| Material | Bandgap (eV) |
|---|---|
| TaCuS3 | 1.24 |
| Cu3TaSe4 | 2.35 |
| TaFe2 | 0 |
| LiTaO3 | 4.7 |
| Bi2InTaO7 | 2.81 |
| KBa2Ta3O10 | 3.5 |
| PbTa2V2O11 | 2.24 |
| CsTaGeS5 | 1.99 |
| TaTe4 | 0 |
| Ta | 0 |